Table 4. Forbidden gap of some solids
Material	Eg (eV)
In0.4Ga1.6HgSe4	1.99
FeGa2.466Al0.534	0.35
Rh2Ga9	0
In1.6Ga0.4HgSe4	1.69